Table 2. Band gap of some solids
Material	$E_g$ (eV)
ZnAg	0
Ag2PbSiS4	1.87
Ag2SO4	3.86
Ag2BaGeS4	2.12
Ag0.65Bi0.45I2	1.5
AgAsSe2	0.9